C10H9O4 (P-1, 200 K) by measurement -> unit cell 9.55 Å³ per atom
U2TeN2 (I4/mmm) by measurement -> unit cell a = 3.967 Å, c = 12.58 Å, 19.80 Å³ per atom
Cs2KMnC6N6 (P21/c, 293 K) by measurement -> unit cell 22.13 Å³ per atom
BaYFe2O5 (P4/mmm) by measurement -> unit cell a = 3.925 Å, c = 7.568 Å, 12.95 Å³ per atom